Reported measurements

[lab-measured] UNi2Ge2 (I4/mmm): unit cell = a = 4.11 Å, c = 9.46 Å, 16.0 Å³ per atom
[lab-measured] SrTiGeO5 (P21/c, powder, 298 K): unit cell = c = 7.23 Å
[lab-measured] HoCo4Ga (P6/mmm, 295 K): unit cell = a = 4.97 Å, c = 4 Å
[lab-measured] VIr (P4/mmm): unit cell = a = 2.75 Å, c = 3.65 Å, 13.8 Å³ per atom
[lab-measured] Mn5O8 (C2/m, powder, 9 K): unit cell = b = 5.72 Å
[lab-measured] TbH9C5N2O8 (C2221, 296 K): unit cell = a = 6.7 Å, b = 18.52 Å, c = 8.49 Å, 10.5 Å³ per atom
[lab-measured] Cs2UPt3Se6 (Fmmm, 100 K): unit cell = a = 10.09 Å, b = 15.39 Å, c = 17.59 Å, 28.4 Å³ per atom
[lab-measured] Dy11Pd4In9 (Cmmm, powder): unit cell = a = 14.49 Å, b = 21.8 Å, c = 3.65 Å
[lab-measured] NaSbF6 (Fm-3m): unit cell = a = 8.2 Å
[lab-measured] MgH24Cl2O12 (P21/c, 150 K): unit cell = 10.7 Å³ per atom
[lab-measured] C4H5O3F3 (C2, 100 K): unit cell = 10.2 Å³ per atom
[lab-measured] La1.3Ba0.7NiO4 (I4/mmm): unit cell = a = 3.85 Å, c = 12.88 Å